Another example is RbCuZrS₃, with a forbidden gap of approximately 1.44 eV. For Zr, the forbidden gap is zero. E_g(Zr₃N₄ (I-43d)) = 1.6 eV. KZrCuSe₃ is known to have a forbidden gap of 0.9 eV.